Laboratory data

RbF (Fm-3m, 4.2 K) | lab-measured | static permittivity 5.99
P (Cmce, along a) | lab-measured | static permittivity 13
AgTaO3 (R3c, film) | lab-measured | static permittivity 110
CsCl (Pm-3m, 4.2 K) | lab-measured | static permittivity 6.68
MgSiO3 (Pbca, along b, 60 K) | lab-measured | static permittivity 7.019
Li1.02ZnNbO4 (P4122) | lab-measured | static permittivity 14.9
Ca3NbAl3(SiO7)2 (P321, along c) | lab-measured | static permittivity 17.7
CaNdGa3O7 (P-421m, in the basal plane, 295 K) | lab-measured | static permittivity 16.8
RbI (Fm-3m) | lab-measured | static permittivity 4.94
YTiO3 (Pnma, orthorhombic GdFeO3-type perovskite, along b, 25 K) | lab-measured | static permittivity 17.7
Ho3Ga5O12 (Ia-3d) | lab-measured | static permittivity 12.38
Ca4GdB3O10 (Cm, along b) | lab-measured | static permittivity 14
YbF3 (Pnma, along c, 295 K) | lab-measured | static permittivity 15.81
ZnSe (F-43m, 300 K) | lab-measured | static permittivity 9.12
Ba3MgTa2O9 (Pm-3m) | lab-measured | static permittivity 26
Ba2MgGe2O7 (P-421m, polycrystal) | lab-measured | static permittivity 7.76